For Rb4Pb(PSe4)2, the band gap is 2.22 eV.

The band gap of La3Ni4P4O2 is 0 eV, as it is metallic.

TlBiP2Se6's band gap is about 1.23 eV.

MgGeP2 is a semiconductor. Its band gap is around 2.0 eV.

With a band gap of 2.3 eV, Rb6(PS5)(P2S10) is a semiconductor.

For Sb2Os, Eg = 0.2 eV.